Consider MnCu₂GeSe₄, which has a band gap of approximately 1.48 eV. MnSb₂Se₄ is a narrow-gap material with a band gap of 0.31 eV. Tl₄PbSe₃ is a narrow-gap material with a band gap of around 0.34 eV. It takes around 1.98 eV to lift an electron across the band gap of Ga₂GeSnSe₆. Take the band gap of PbTe0.65Se0.35 to be approximately 0.3 eV. As₂Se₃'s band gap is 2.1 eV. With a band gap of about 2.9 eV, Cs₂HgSe₂ is a semiconductor. SnSe0.8Te0.2 is a semiconductor whose band gap is 0.6 eV. GeSe has a band gap of 1.16 eV. ReSeS ($E_g$ = 1.39 eV) is a semiconductor.